| compound | value [degrees/GPa], measured |
|---|---|
| LaFeAsO (P4/nmm, powder, 295 K): Pressure slope of the As–Fe–As angle of the FeAs4 tetrahedron (the angle bisected by the c axis) at room temperature, up to about 8 GPa; positive means the angle widens under compression | 0.049 |